Table 4. Energy gap of some solids
Material	E_g (eV)
GeBi4Te7	0.21
Li0.2Zn0.8Ge1.2Ga0.8N3	3.16
K2FeGe3Se8	1.95
Ag0.5Ga0.5Ge0.5Se2	1.86
Li2EuGeS4	2.54
LaPd2Ge2	0
GeLaPt	0
EuCdGeSe4	2.25
germanium(IV) selenide (GeSe2)	2.5
Ge0.8Si0.2	0.86